According to lab measurements, C10H4NS2 (P21, 298 K) has a unit cell of 12.16 Å³ per atom.
According to lab measurements, V3B4 (Immm, 295 K) has a unit cell of a = 2.982 Å, b = 3.06 Å, c = 13.225 Å, 8.62 Å³ per atom.
According to lab measurements, B2F4 (P21/c) has a unit cell of a = 4.826 Å.
In the laboratory, Y2CuTe2S2O14 (P-1, 298 K) shows a unit cell of 13.27 Å³ per atom.
In the laboratory, MoO3 (P21/c) shows a unit cell of 13.34 Å³ per atom.
According to lab measurements, SnH7C3NO5F (P-1) has a unit cell of a = 6.045 Å, b = 7.704 Å, c = 8.025 Å.
According to lab measurements, ScCl3 (R-3) has a unit cell of a = 6.384 Å, c = 17.78 Å, 26.15 Å³ per atom.
In the laboratory, U6Ni (I4/mcm) shows a unit cell of a = 10.37 Å, c = 5.21 Å, 20.01 Å³ per atom.